Ti75Nb25 has a bandgap of 0 eV. It is a metal. It takes about 4.18 eV to lift an electron across the bandgap of strontium metaniobate (SrNb2O6). What is the bandgap of LiNb0.25Ta0.75O3? It is about 4.18 eV. AlNb2 is a metal (Eg = 0 eV).